Measured properties

- MnSi (P213): Helimagnetic ordering temperature under a hydrostatic pressure of 8.7 kbar (29.07 K at ambient pressure): value (experimental) 16.27 K
- La(MnGe)2 (I4/mmm): Spin-reorientation temperature, below which the Mn moments rotate within the canted ferromagnetic state, of LaMn1.625Fe0.375Ge2, with 18.75% of the Mn replaced by Fe: value (experimental) 175 K
- CrF3 (R-3c): Curie-Weiss temperature of paramagnetic CrF3, fitted from about 100 K to room temperature (negative means that antiparallel alignment of the Cr spins is favoured): value (experimental) -124 K
- MnCo2Ge (Fm-3m, polycrystal): Ferromagnetic Curie temperature with 12.5% of the Co replaced by Fe, Co1.75Fe0.25MnGe (down from 905 K without Fe): value (experimental) 879 K
- FeGe (P213, film, 70 nm): Helimagnetic ordering temperature of a 70 nm FeGe(111) film on Si(111) under slight biaxial tension in the (111) plane, not the (001) plane, with its out-of-plane spacing about 0.2% smaller than in the bulk; it is the same as in unstrained bulk within the 2 K error: value (experimental) 280 K
- Mn2Sb2Te5 (P-3m1): Magnetic ordering temperature on cooling from the paramagnet, from a frequency-independent AC susceptibility peak; the order is short-range ferromagnetic, with no heat-capacity anomaly: value (experimental) 18 K
- Ta2FeO6 (P42/mnm): Néel temperature of FeTa2O6, below which the Fe spins order antiferromagnetically (quasi-two-dimensional: antiparallel collinear <110> spins within each Fe plane): value (experimental) 7.95 K
- MnNi3 (Pm-3m): Ferromagnetic Curie temperature of MnNi3 with 70% of the Mn replaced by Al: value (experimental) 335 K